Experimental results

compound	value (measured) [fractional change of a per at.% Ni]
AlNi (Pm-3m, polycrystal): Slope of the cubic lattice constant of B2 (Ru50-xNix)Al50, divided by that of RuAl, per at.% Ni (x, of all atoms) replacing Ru, from a linear fit to measurements along the RuAl–NiAl join. Negative means the lattice shrinks as Ni replaces Ru, so replacing Ni by Ru expands NiAl by the same amount per at.%	-0.0006949